Going from KSbS₂ to Cs₄MnSb₂Cl₁₂, the bandgap rises from 1.67 eV to 2.98 eV.

What is the bandgap of Sn₃Sb₂? It has none, as it is a metal.

Cs3Sb0.96Bi1.04Cl9 (E_g = 2.83 eV) is a semiconductor.